Cs6Sn2Se4(PSe5)2 is a semiconductor. Its bandgap is around 2.09 eV. What is the bandgap of CuGaSSe? It is 2.08 eV. BaCdGeSe4 is known to have a bandgap of 1.77 eV. Tl2HgGeSe4 has a bandgap of around 1.28 eV. Cu2EuGeSe4 is a semiconductor with a bandgap of 1.74 eV. FeNi2Se4 is metallic, so its bandgap is 0 eV. AgGa0.5In0.5Se2 and NaAsSe2 have bandgaps of 1.4 and 1.87 eV, respectively. TlSe is known to have a bandgap of about 0.74 eV. TlGaSe2's bandgap is about 1.93 eV.